Al1.04In0.96P2 is a semiconductor whose band gap is about 2.3 eV.

The valence and conduction bands of SrP2 are separated by 1.3 eV.

For SmFe4P12, the band gap is zero.

Cs5P5Se12 (Eg = 2.17 eV) is a semiconductor.

LaCo2P2 is a metal (Eg = 0 eV).

Cs4GeP4S12 is a wide-gap material. Its band gap is around 3.1 eV.

The band gap in AsP amounts to 0.23 eV.

What is the band gap of silicon monophosphide (SiP)? It is around 1.71 eV.

The accepted value for the band gap of Co(SiP)3 is 1.46 eV.

FeSi4P4 is known to have a band gap of 1.18 eV.